With a band gap of around 2.06 eV, Bi2Pd(SeO3)4 is a semiconductor.

Bi2Pd is a metal (E_g = 0 eV).